Measured properties

[experimental] Ce3Cd2As6 (C2/m, fitted above 150 K, from a Curie–Weiss fit, on a single crystal): effective paramagnetic moment = 2.6 μB